Sr₂ZnMoO₆
Band-gap energy: 2.7 eV

SrZnGeS₄
Band-gap energy: 3.63 eV

SrHgGeSe₄
Band-gap energy: 2.42 eV

MgSrSnSe₄
Band-gap energy: 1.8 eV